With a band gap of about 3.34 eV, K10Zn4Ge4S17 is a wide-gap material. The band gap is 3.71 eV in LiLaSiS4, against 2.59 eV in Li4CdSn2S7. The conduction band of LiInS2 lies 3.57 eV above its valence band. It takes around 0.33 eV to lift an electron across the band gap of PbS0.5Se0.5. The band gap of Ru2Si3 (orthorhombic) is 1.08 eV. The band gap of RuTi is 0 eV, as it is metallic. Mo3Ru has a band gap of 0 eV. It is a metal. The accepted value for the band gap of RuGe is 0.15 eV. For RuS1.92, the band gap is 1.29 eV.